Reported measurements

formula & method & ordered moment [μB] \\
\hline
Zr0.9Fe6Sn6 (P6/mmm, for Fe, 2 K) & experiment & 2.3 \\
Ho2O2Se (P-3m1, for Ho, along c) & experiment & 9.8 \\
CoV2O4 (Fd-3m, cubic spinel, for V) & experiment & 0.47 \\
FeCl2 (R-3m, for Fe) & experiment & 4.5 \\
Ba4Mn3O10 (Cmce, powder, orthorhombic, zigzag chains of face-sharing trimers, for Mn) & experiment & 2.23 \\
NiC2(SN)2 (C2/m, at 1.5 K, by neutron diffraction, on a powder, for Ni) & experiment & 1.75 \\
Fe0.95Co0.05Pt (P4/mmm, 22 nm, L1_0 ordered, for Co, 300 K) & experiment & 1.45 \\
CuV2O6 (P-1, powder, triclinic, for Cu, 0 K) & experiment & 0.7 \\